{"formula": "Ag2Te (P21/c, absorption derived from THz-to-UV reflectivity)", "source": "measured", "band gap [eV]": 0.01}